The accepted value for the band gap of La3TaO7 is approximately 4.6 eV. The band gap of AgSbO3 (ilmenite) (2.4 eV) is narrower than that of neodymium sesquioxide (Nd2O3) (4.6 eV). The band gap of Bi2InNbO7 (2.7 eV) is narrower than that of calcium titanate (CaTiO3) (3.5 eV). V2Zn3O8 possesses a band gap of around 2.96 eV.